Experimental results

formula	unit cell (experimental)
H5C3I2N2 (C2/c, 115 K)	15.2 Å³ per atom
FeGeO3 (C2/c)	11.4 Å³ per atom
Ca2SiO4 (P21/c)	12.3 Å³ per atom
RbC4N5 (P21/c, 100 K)	16.8 Å³ per atom
BeH2O2 (P212121)	a = 4.53 Å, b = 4.63 Å, c = 7.04 Å, 7.4 Å³ per atom
EuC6 (P63/mmc, powder)	a = 4.31 Å, c = 9.74 Å
Fe3Ga (Fm-3m)	a = 5.81 Å
La2C3 (I-43d)	a = 8.82 Å, 17.1 Å³ per atom
K3Nb3Ge2O13 (P-62m)	a = 9.19 Å, c = 8.12 Å, 14.1 Å³ per atom
Na6Mn(SO4)4 (P21/c, monoclinic vanthoffite type, P2_1/c setting)	a = 9.71 Å, b = 9.29 Å, c = 8.26 Å
CaPbO3 (Pnma, powder)	a = 5.89 Å
Li0.35CoO2 (R-3m)	a = 2.81 Å, c = 14.44 Å
BaFe1.868Mo0.132As2 (I4/mmm, doped, tetragonal ThCr2Si2-type, 300 K)	c = 13.12 Å
Mn5PbS6O24 (P-3)	a = 14.55 Å, c = 7.53 Å, 12.8 Å³ per atom
C17H20F2N4O3S (P1, 293 K)	9.4 Å³ per atom
Ca2SnO4 (Pbam, powder, orthorhombic Pb2PtO4-type)	a = 5.75 Å, b = 9.7 Å, c = 3.27 Å
GdMnO3 (Pnma, orthorhombic distorted perovskite (Pbnm), Pbnm setting)	a = 5.32 Å, b = 5.87 Å, c = 7.43 Å
Cs2Au2Br6 (I4/mmm, tetragonal distorted perovskite, 298 K)	a = 7.79 Å
Fe2NiAl (F-43m, inverse Heusler, Hg2CuTi type)	a = 5.78 Å
YFe3Co3Ge6 (Cmcm, 295 K)	a = 7.98 Å, b = 17.68 Å, c = 5.11 Å
C20H24N4O10 (P-1, 90 K)	a = 7.98 Å, b = 12.55 Å, c = 12.71 Å
Pr3Fe5O12 (Ia-3d, 298 K)	a = 12.63 Å, 12.6 Å³ per atom
EuH4C6N9O2 (P21/c, 293 K)	13.7 Å³ per atom
V3Ga (Pm-3n)	a = 4.82 Å
SrCu2O3 (Cmmm, powder, 290 K)	a = 3.93 Å
FeCu2SnS4 (I-42m)	a = 5.45 Å, c = 10.73 Å, 19.9 Å³ per atom
CuH8C5NClO2F2 (Pnma, 296 K)	a = 16.52 Å, b = 6.87 Å, c = 7.63 Å, 10.8 Å³ per atom
Ba0.52K0.48Fe2As2 (I4/mmm, 293 K)	a = 3.91 Å, c = 13.37 Å
CrHg5O6 (C2/c)	a = 11.27 Å, b = 11.67 Å, c = 6.6 Å
Bi2O3 (P21/c, powder, alpha, monoclinic, 300 K)	a = 5.85 Å, b = 8.16 Å, c = 7.5 Å
Ca2SiH2O5 (Pbca)	a = 9.18 Å, b = 10.67 Å, c = 9.49 Å, 11.6 Å³ per atom
Hg3Te2Cl2 (I213)	a = 9.33 Å